The accepted value for the band gap of S is about 2.6 eV.

The conduction band of Cd2Hg2Br2S2 lies about 2.41 eV above its valence band.

Eg(LaS0.513Se0.487F) = 2.35 eV.

Cu3AsS3 is known to have a band gap of 1.0 eV.